The band gap is 1.82 eV for Bi4O7, 2.0 eV for BiO2, 2.5 eV for Bi6Fe2Ti3O18 and 3.13 eV for NaBiMo1.5W0.5O8.